Some typical values of the band gap are 1.15 eV for Sr3SbN and 1.6 eV for Sn2SbS1.8Se0.2I3.